Lu0.5Nd0.5VO4 exhibits a band gap of 3.65 eV. Consider NdCuO₂, which has a band gap of 3.14 eV.